The band gap is 1.3 eV for CeYbS3, 0.22 eV for Cu2CeSe3, 0 eV for CeIrSn, 0 eV for CeNi2, 0 eV for CeRhSn2 and 0.07 eV for Ce3Sb4Au3.